Table 5. Energy gap of some solids
Material	E_g (eV)
Na3CuSnSe4	2.07
SnS1.7Se0.3	1.87
Gd2Sn2O7	4.9
CePt2Sn2	0
SnS1.88Se0.12	2.01
BaHgSnS4	2.77